Table 7. Energy gap of some solids
Material	Eg (eV)
Cu₂Sn₃S₇	0.93
Rb₂Sn₂S₈	2.16
PbSnS₃	1.05
Nd₂Sn₂O₇	3.5
CsSnCl0.3Br2.7	1.87
ZnSnO₃	3.5
Cu₂FeSnS₄	1.5
KSnSb	0.54
LiSn	0
SnCl₂	3.9